AgCdAsS3 has a wider band gap (2.2 eV) than Rb2Ag2GeSe4 (1.83 eV).